Measured properties

By experiment, one obtains for CsZnGaF6 (Fd-3m) a unit cell of a = 10.29 Å.
Measurements on MnV2Pb2O8 (P21/m) yield a unit cell of 14.99 Å³ per atom.
Measurements on SrSi7P10 (P1) yield a unit cell of a = 6.152 Å, b = 8.042 Å, c = 8.137 Å.
By experiment, one obtains for CsBF4 (Pnma) a unit cell of a = 9.66 Å, b = 5.895 Å, c = 7.637 Å, 18.12 Å³ per atom.
Measurements on AgPb4ClO4 (P4/n) yield a unit cell of a = 8.197 Å, c = 6.257 Å, 21.02 Å³ per atom.
By experiment, one obtains for AsPbF7 (P-1) a unit cell of 13.17 Å³ per atom.
By experiment, one obtains for KSb2F7 (P21/c) a unit cell of 16.87 Å³ per atom.
Measurements on C5H8NO4 (P-1, 293 K) yield a unit cell of 8.77 Å³ per atom.
Measurements on Ni2Mn1.35In0.65 (Fm-3m, cubic L2_1 Heusler, 300 K) yield a unit cell of a = 6.007 Å.
By experiment, one obtains for LaSn3 (Pm-3m, polycrystal) a unit cell of a = 4.778 Å.
Measurements on C5H4O2 (C2/c, 150 K) yield a unit cell of 9.23 Å³ per atom.
By experiment, one obtains for Zr3Ni3Sb4 (I-43d, 295 K) a unit cell of a = 9.062 Å, 18.60 Å³ per atom.
Measurements on BI3 (P63/m) yield a unit cell of a = 6.997 Å, c = 7.261 Å, 38.48 Å³ per atom.
By experiment, one obtains for LuFe2O4 (R-3m, rhombohedral layered, hexagonal setting, 300 K) a unit cell of a = 3.44 Å, c = 25.3 Å.
Measurements on KC6O4N2H3 (Cc, 293 K) yield a unit cell of 11.72 Å³ per atom.
Measurements on KB6S4Cl6O8 (P21/c, 163 K) yield a unit cell of 19.31 Å³ per atom.
By experiment, one obtains for Ta2O5 (Pmmm) a unit cell of a = 3.677 Å, b = 3.897 Å, c = 6.217 Å, 12.73 Å³ per atom.
By experiment, one obtains for VZn2BiO6 (P-1, powder) a unit cell of b = 6.883 Å.
By experiment, one obtains for CeSbAu (P63/mmc, 295 K) a unit cell of a = 4.614 Å, c = 16.635 Å, 25.56 Å³ per atom.
By experiment, one obtains for ScCr2AgH4O10 (P-1) a unit cell of 11.36 Å³ per atom.
Measurements on K3Cu8Se6 (C2/m, 150 K) yield a unit cell of 20.26 Å³ per atom.
Measurements on PrRhIn5 (P4/mmm) yield a unit cell of a = 4.642 Å, c = 7.521 Å.
By experiment, one obtains for KP (P212121) a unit cell of a = 6.016 Å, b = 6.5 Å, c = 11.288 Å, 27.59 Å³ per atom.
By experiment, one obtains for GaAs0.9832N0.0168 (F-43m, film) a unit cell of a = 5.632 Å.